How wide is the band gap in Mn(SbO2)2? It's around 2.65 eV.

CsLi0.2W1.8O6 is a wide-gap material whose band gap is around 3.5 eV.

What is the band gap of Ce4Se3O4? It is about 1.69 eV.

The band gap in BiPO4 (P21/c) amounts to 3.85 eV.

For CrOCl, the band gap is 2.8 eV.

Sr4Ta2O9 has a wider band gap (4.81 eV) than PbSeO4 (4.3 eV).

BaIrO3 is a narrow-gap material whose band gap is 0.15 eV.

Consider Bi2InTaO7, which has a band gap of 2.81 eV.

MgWO4 has a 4.06 eV band gap.